Take the bandgap of Ba₂ScTaO₆ to be 4.66 eV. Pb₂Ge(SeO₃)₄ (E_g = 4.1 eV) is a wide-gap material.